composition, source, value [dimensionless]
"ZrB12 (Fm-3m, 300 K): Isothermal mode Grüneisen parameter, B0 dln(omega)/dP with B0 = 234 GPa, of the lowest acoustic-phonon peak (near 100 cm-1) in the disorder-activated one-phonon Raman spectrum, under pressure up to 4 GPa (not biaxial strain) at 300 K; positive means the phonon stiffens on compression; uncertainty 0.4", measured, 5.3
"Mo3Os (Pm-3n): Bragg-Williams long-range order parameter S of Mo3Os after an ordering anneal of 6 days at 1050 °C, a measure of the remaining Os-on-Mo and Mo-on-Os antisite pairs (S = 1 means no antisites, S = 0 a random arrangement; 0.87 corresponds to Os on about 3.3% of the Mo sites)", measured, 0.87
"Bi2Se3 (R-3m, powder): Pressure derivative B0' = dB/dP of the bulk modulus at zero pressure, from a third-order Birch-Murnaghan fit (B0 = 32.9 GPa) of the rhombohedral cell volume up to about 8 GPa, room temperature; positive means stiffening under compression", measured, 5.1
GaSb (F-43m): Effective distribution (segregation) coefficient of Cu in GaSb during Czochralski growth: Cu concentration in the crystal divided by that in the melt (uncertainty 0.0006); far below 1 means the crystal rejects Cu, measured, 0.0021
"SnO2 (P42/mnm): Mode Grüneisen parameter (B/ω)(dω/dP) of the soft B1g Raman mode (121 cm-1) of rutile-type SnO2, from hydrostatic pressures up to 0.4 GPa (negative means the frequency falls under compression)", measured, -10.44
"Mn(GaSe2)2 (I-4, 300 K): Mode Grüneisen parameter (-dln ω/dln V) at 300 K of the B Raman mode numbered 13 of the 13 between 60 and 300 cm-1; for a change of volume (hydrostatic, not biaxial strain); positive means the mode stiffens on compression", measured, 0.65